The forbidden gap of Ti₂Nb is 0 eV, as it is metallic. STO has a forbidden gap of 3.2 eV. Titanium silicon carbide (Ti₃SiC₂) has no forbidden gap: it is a metal. For Ti₃Au, the forbidden gap is zero.